BaTeH2(OF2)2 exhibits a band gap of about 5.9 eV.

Ba2YTaO6 is known to have a band gap of around 4.6 eV.